Values from experiment

Experiment gives CdO (Fm-3m, at 671 nm) a refractive index of 2.49. Experiment gives K3NaFeCl6 (R-3c, at 589.3 nm, in the basal plane) a refractive index of 1.588. Experiments find that LiNbO3 (R3c, at 1550 nm, in the basal plane) has a refractive index of 2.21. Experiment gives CaFe(SiO3)2 (C2/c, powder) a refractive index of 1.733. Experiments find that AlPO4 (P3121, at 600 nm, along c) has a refractive index of 1.5334. Experiments find that Ag3SbS3 (R3c, at 671 nm, along c) has a refractive index of 2.88. Experiment gives HgS (P3121, at 2000 nm, in the basal plane, 295 K) a refractive index of 2.6518. Experiment gives PbSO3 (P21/m, at 589 nm, middle principal value) a refractive index of 2.04. Experiment gives KBSi2O6 (P212121, at 589 nm, least principal value) a refractive index of 1.561. Experiments find that SrF2 (Fm-3m, at 632.8 nm) has a refractive index of 1.4371.